Researchers measured TlSbP2Se6 (P21, powder, 293 K) and found that its unit cell is a = 6.84 Å.
When Zr3AlC2 (P63/mmc, powder) is measured, the unit cell is a = 3.33 Å, c = 19.95 Å.
Researchers measured CeB2Rh3 (P6/mmm) and found that its unit cell is a = 5.47 Å, c = 3.09 Å, 13.3 Å³ per atom.
When SrTi0.94Ni0.06O3 (Pm-3m) is measured, the unit cell is a = 3.9 Å.
When C4H5O5N3 (P21/c, 150 K) is measured, the unit cell is 9.6 Å³ per atom.
When C11H8N2 (Cc, 150 K) is measured, the unit cell is 9.7 Å³ per atom.
When KCoH3C3O6 (C2/c, 293 K) is measured, the unit cell is 11.8 Å³ per atom.
Researchers measured La3SmNi14 (R-3m, 3-layer polytype) and found that its unit cell is a = 5.05 Å, c = 36.87 Å.
When H8C5N4O (P21/c, 123 K) is measured, the unit cell is 9.6 Å³ per atom.
Researchers measured BaH8C6O10S2 (P-1, 193 K) and found that its unit cell is 10.7 Å³ per atom.
When Mo4H8N2O13 (P-1) is measured, the unit cell is 10.9 Å³ per atom.
When CaMgB6H22O22 (C2/c) is measured, the unit cell is 8.3 Å³ per atom.
When KMnAs (P4/nmm, powder, 14 K) is measured, the unit cell is a = 4.38 Å.
When SrRh2B2 (Fddd) is measured, the unit cell is a = 10.67 Å.
When Na5Eu(WO4)4 (I41/a, 300 K) is measured, the unit cell is a = 11.5 Å, c = 11.41 Å.
When Tb2Ir2O7 (Fd-3m, powder, cubic pyrochlore, 300 K) is measured, the unit cell is a = 10.23 Å.
When MnInCu2 (Fm-3m) is measured, the unit cell is a = 6.19 Å, 14.8 Å³ per atom.
Researchers measured MgAlH4O2F5 (Imma) and found that its unit cell is a = 7.06 Å, b = 10.13 Å, c = 6.77 Å, 9.3 Å³ per atom.
When Dy3NiGaS7 (P63, powder) is measured, the unit cell is a = 9.52 Å, c = 6.08 Å.
Researchers measured SrYbSi2Al2O2N5 (P63mc, powder, SrYb[Si4N7] type, Si/Al and O/N substituted) and found that its unit cell is a = 6.04 Å, c = 9.82 Å.
When HfTe5 (Cmcm, powder, 10 K) is measured, the unit cell is a = 3.96 Å, b = 14.44 Å, c = 13.68 Å.
Researchers measured C10H7NO (P-1, 293 K) and found that its unit cell is 9.7 Å³ per atom.
When Ba2YCu3O6 (P4/mmm) is measured, the unit cell is a = 3.87 Å, c = 11.85 Å, 14.8 Å³ per atom.
Researchers measured CeMgGa (P-62m) and found that its unit cell is a = 7.53 Å, c = 4.55 Å.